LaNi2 has no band gap: it is a metal.

LaNiC2 is a metal (Eg = 0 eV).

The valence and conduction bands of HfNiSn are separated by around 0.49 eV.

Sn0.97Ni0.03O2 is a wide-gap material. Its band gap is 3.76 eV.